YCo4B (P6/mmm, along c, 0 K): Spontaneous linear magnetostriction along the c axis at 0 K: relative change of c caused by ferromagnetic order, against the lattice without magnetic order (negative means that ordering shortens c; the volume change is negligible) by measurement -> value -2.1 10^-3 (relative length change)